The valence and conduction bands of LiNb0.25Ta0.75O3 are separated by 4.18 eV. LiBa₂InS₄ is known to have a forbidden gap of about 3.05 eV. The valence and conduction bands of LiGaGe₂Se₆ are separated by 2.64 eV. Lithium is a metal, with no forbidden gap.